SrLa2Ti3O10 ($E_g$ = 3.14 eV) is a wide-gap material.

The valence and conduction bands of CaLa2Ti3O10 are separated by about 3.4 eV.

$E_g$(SrLa4Ti4O15) = 3.82 eV.

Lanthanum sesquiselenide (La2Se3) is a semiconductor. Its band gap is about 2.3 eV.